In the laboratory, GdSn3 (Amm2) shows a unit cell of a = 4.355 Å, b = 4.404 Å, c = 22.044 Å, 26.43 Å³ per atom. In the laboratory, HgSb8H16C4S14N2 (P21/c, 293 K) shows a unit cell of 17.78 Å³ per atom. According to lab measurements, CoSn2 (I4/mcm) has a unit cell of a = 6.365 Å, c = 5.457 Å, 18.42 Å³ per atom. According to lab measurements, ZrMn6Ge4.8Ga1.2 (P6/mmm, 300 K) has a unit cell of a = 5.156 Å, c = 8.181 Å.